Values from experiment

compound & method & unit cell \\
\hline
Mg2Al10O17 (Fd-3m) & experiment & a = 8 Å \\
TiS2 (P-3m1, powder) & experiment & c = 5.69 Å \\
RbNbO3 (Amm2, powder, orthorhombic perovskite) & experiment & b = 5.82 Å, c = 5.86 Å \\
C4S3N5 (P21/c, 293 K) & experiment & 13.7 Å³ per atom \\
Te2Pb3Br2O6 (C2/m, 296 K) & experiment & 19.8 Å³ per atom \\
LaMg (Pm-3m) & experiment & a = 3.96 Å, 31.0 Å³ per atom \\
CaZrO3 (Pm-3m) & experiment & a = 3.99 Å, 12.7 Å³ per atom \\
Tl2HgSiSe4 (I-42m) & experiment & a = 8 Å, c = 6.69 Å \\
Pu2O3 (P-3m1) & experiment & a = 3.84 Å, c = 5.96 Å, 15.2 Å³ per atom \\
SiO2 (P42/mnm) & experiment & a = 4.18 Å, c = 2.67 Å, 7.8 Å³ per atom \\
NbNiP2 (Pnma) & experiment & a = 5.42 Å, b = 3.35 Å, c = 12.16 Å, 13.8 Å³ per atom \\
ErBRh3 (Pm-3m) & experiment & a = 4.15 Å, 14.3 Å³ per atom \\
KB5H2O9 (P21/c, 100 K) & experiment & 10.9 Å³ per atom \\
Lu3Ru2Ge3 (Cmcm) & experiment & a = 4.2 Å, b = 10.56 Å, c = 13.64 Å \\
Rb2CoBr4 (Pnma, 293 K) & experiment & a = 9.73 Å, b = 7.65 Å, c = 13.33 Å, 35.5 Å³ per atom \\
Ca1.17Co0.83GeO4 (Pnma, 295 K) & experiment & a = 11.3 Å, b = 6.47 Å, c = 5.04 Å \\